Consider zinc ferrite, which has a band gap of around 1.9 eV.

With a band gap of about 0.25 eV, BaFe2Se3 is a narrow-gap material.

The band gap in CrFeO3 amounts to 1.67 eV.

Take the band gap of PrFeO3 to be 1.99 eV.